## Li0.02Ni0.98O (Fm-3m)
Experimental results
unit cell: a = 4.177 Å

## Pr2Mn3Cu9P7 (P-6, 173 K)
Experimental results
unit cell: a = 9.647 Å, c = 3.851 Å, 14.78 Å³ per atom

## Tb4Ga12Fe (Im-3m, 298 K)
Experimental results
unit cell: a = 8.561 Å, 18.45 Å³ per atom

## C11H8ClNO (Pc, 290 K)
Experimental results
unit cell: 10.59 Å³ per atom

## Ba2H3Br (P-3m1)
Experimental results
unit cell: a = 4.449 Å, c = 7.545 Å, 21.56 Å³ per atom

## BaAg2SiS4 (I-42m, 277 K)
Experimental results
unit cell: c = 8.009 Å

## Nd2Zr1.8Ti0.2O7 (Fd-3m, pyrochlore, 300 K)
Experimental results
unit cell: a = 10.64 Å

## C8H24F6N2Tc (R-3, 200 K)
Experimental results
unit cell: a = 7.992 Å, c = 20.039 Å, 9.01 Å³ per atom

## Hf2Ga3 (Fdd2, polycrystal)
Experimental results
unit cell: a = 9.402 Å, b = 13.632 Å, c = 5.47 Å

## La2SeO2 (P-3m1)
Experimental results
unit cell: a = 4.07 Å, c = 7.124 Å, 20.44 Å³ per atom

## InCl3 (C2/m, 229.99 K)
Experimental results
unit cell: a = 6.415 Å, b = 11.09 Å, c = 6.292 Å

## Nd3Si2ClO8 (Pnma)
Experimental results
unit cell: a = 7.094 Å, b = 18.157 Å, c = 6.315 Å, 14.52 Å³ per atom

## Nb3.71Ge0.29 (Pm-3n)
Experimental results
unit cell: a = 5.219 Å

## CePt2In7 (I4/mmm, body-centred tetragonal, 173 K)
Experimental results
unit cell: c = 21.57 Å

## Ca0.5Sr0.5MoO4 (I41/a)
Experimental results
unit cell: a = 5.328 Å, c = 11.785 Å

## SrMo0.89Co0.11O4 (I41/a)
Experimental results
unit cell: a = 5.38 Å, c = 12.043 Å

## NdS2 (P4/nmm)
Experimental results
unit cell: a = 4.022 Å, c = 8.031 Å, 21.65 Å³ per atom

## Ge1.01Te (R3m, 300 K)
Experimental results
unit cell: a = 4.162 Å, c = 10.676 Å

## SrMnGe (P4/nmm, powder)
Experimental results
unit cell: a = 4.381 Å

## MnSiN2 (Pna21, powder, 293 K)
Experimental results
unit cell: a = 5.268 Å, b = 6.513 Å, c = 5.074 Å

## Ni0.3Co0.7O (Fm-3m)
Experimental results
unit cell: a = 4.23 Å

## SmH3C3O6 (R3m, 293 K)
Experimental results
unit cell: a = 10.503 Å, c = 4.006 Å, 9.81 Å³ per atom

## ZnAs (Pbca, 300 K)
Experimental results
unit cell: a = 5.673 Å, b = 7.275 Å, c = 7.557 Å, 19.49 Å³ per atom

## AgGaTe2 (I-42d)
Experimental results
unit cell: a = 6.288 Å, c = 11.94 Å

## NdBiTe (P4/nmm, powder, ZrSiS-type tetragonal, 300 K)
Experimental results
unit cell: a = 4.425 Å, c = 9.377 Å

## YbHBr (P4/nmm, powder)
Experimental results
unit cell: a = 3.911 Å

## TbRuAsO (P4/nmm)
Experimental results
unit cell: a = 4.027 Å

## ZnCr2S4 (Fd-3m, powder, cubic normal spinel, 17 K)
Experimental results
unit cell: a = 9.982 Å

## KPb2Cl5 (P21/c)
Experimental results
unit cell: 27.44 Å³ per atom

## Tm2O3 (I213)
Experimental results
unit cell: a = 10.52 Å, 14.55 Å³ per atom

## CsHoSiS4 (P212121)
Experimental results
unit cell: a = 6.327 Å, b = 6.657 Å, c = 17.671 Å, 26.58 Å³ per atom

## HoCr6Ge6 (P6/mmm)
Experimental results
unit cell: a = 5.149 Å, c = 8.262 Å, 14.59 Å³ per atom